compound, source, value [% below bulk]
"MnInNi2 (Fm-3m, film, 39 nm): Reduction of the saturation magnetization of a 39 nm granular polycrystalline L21 Ni2MnIn film relative to bulk Ni2MnIn (positive means the film is lower; approximate; no film orientation stated)", experimental, 15